Reported measurements

composition, source, value [GPa]
"SiO2 (P3121, 873 K): Elastic constant C33 of quartz after heating changes it from the trigonal low form (P3121/P3221) to the hexagonal high form (beta, P6222/P6422), at 600 °C. An absolute value, not a difference; about the same as the mean measured 106.7 GPa for low quartz at room temperature", experimental, 106.9
LuPO4 (I41/amd): Pressure at which zircon-type LuPO4 transforms reversibly to the scheelite-type structure on compression, experimental, 19
"LiAlSi2O6 (C2/c, clinopyroxene, low-pressure C2/c to high-pressure P2_1/c): first-order C2/c to P2_1/c transition", experimental, 3.19
"SnO2 (P42/mnm, powder): Pressure of the second-order transition of SnO2 from rutile to the CaCl2-type (Pnnm) phase on hydrostatic compression, from the pressure dependence of the spontaneous strain; Pnnm is the form found above this pressure", experimental, 11.8
"GaSe (P63mc, film): Approximate pressure at which a free-standing 200 nm layered GaSe film rich in screw dislocations starts to turn into the rocksalt phase on compression at room temperature (complete near 25 GPa), measured on the epsilon polytype (P-6m2) rather than the four-layer P63mc stacking", experimental, 20
"EuNi2Ge2 (I4/mmm): Applied pressure (compression in a diamond anvil cell, not uniaxial stress) at which the antiferromagnetic order of EuNi2Ge2 suddenly disappears, about 2 GPa, consistent with a first-order Eu valence transition; the antiferromagnetic transition was followed up to 1.5 GPa", experimental, 2
"Ti2AlN (P63/mmc, powder): Pressure up to which the hexagonal structure persists on compression with no phase transformation seen (approximate; the highest pressure reached, so a lower bound on any transition pressure and not a transition)", experimental, 50
"Au (Fm-3m, 860 K): Static pressure (approximate) at which diffraction peaks indexed as hcp appeared in fcc gold heated to 860 K in a diamond anvil cell, marking a partial fcc-to-hcp transformation. Later static compression at 300 K found only fcc up to 1065 GPa", experimental, 248